| Crystal | Gap (eV) |
|---|---|
| Cu2Ga2.4ZnS5.6 | 2.3 |
| TaCuS3 | 1.24 |
| CsSbS6 | 2.25 |
| Ba3In2O5Cu2S0.5Se1.5 | 1.44 |
| Cs2Ag2SnS4 | 2.72 |
| SbSI | 1.84 |